Measured properties

- MnRh (Pm-3m, film, 20 nm): Néel temperature (paramagnetic to antiferromagnetic, no ferromagnetic phase seen) of a 20 nm epitaxial MnRh(001) film strained in the (001) plane by MgO(001). Its out-of-plane c is 3.073 Å against 3.045 Å in bulk (+0.9%, which implies in-plane compression; the in-plane strain is not reported). The source quotes about 170 K for unstrained bulk MnRh: value (measured) 150 K
- MnPSe3 (R-3, film, 1 layer): Néel temperature (in-plane Néel-type antiferromagnetic order) of a one-layer (0001) MnPSe3 sheet, lower than the 68 K of the bulk crystal: value (measured) 40 K